The band gap is 0 eV for Pr5Si3, 1.46 eV for Co(SiP)3, 0.6 eV for SiSbTe3, 0 eV for LaSi5, 0 eV for YbPd2Si2, 0.86 eV for Ge0.8Si0.2, 0 eV for SiZr3, 2.0 eV for SiP2, 3.0 eV for SiC (α) and 1.4 eV for OsSi2.